Reported measurements

Experiments find that LuB2C2 (P4/mbm) has a unit cell of a = 5.321 Å, c = 3.447 Å, 9.76 Å³ per atom. Experiment gives Li2WO4 (C2/c) a unit cell of 10.36 Å³ per atom.